Dy4O4Se3 is a semiconductor whose forbidden gap is 1.32 eV.

The valence and conduction bands of Fe1.4Ga0.6O3 are separated by 2.46 eV.